Bandgap
- Ge0.914Sn0.086: 0.59 eV
- Si₆O₃H₆: 2.6 eV
- NiOOH: 1.75 eV
- Mg₂CoH₅: 2.0 eV
- C₈H₂₂N₂O₂₀: 4.01 eV
- H₂: 15.0 eV